What is the band gap of Ti₃S? It has none, as it is a metal. The conduction band of Sr₃Ti₂O₇ lies 3.2 eV above its valence band. BaTi(PO₄)₂ is a wide-gap material with a band gap of 3.8 eV. ThGa₂ has a band gap of 0 eV. It is a metal. The band gap of PdTh₂ is 0 eV, as it is metallic. Pt₃Th₇ has a band gap of 0 eV. It is a metal. Take the band gap of ThTeO to be 1.45 eV. The band gap of ThTc₂ is 0 eV, as it is metallic. ThS is metallic, so its band gap is 0 eV. With a band gap of around 0.43 eV, Th₃P₄ is a narrow-gap material.